{"formula": "LaLuO3 (Pnma, from the absorption and Stokes shift)", "source": "lab-measured", "Ce3+ emission energy [eV]": 2.72}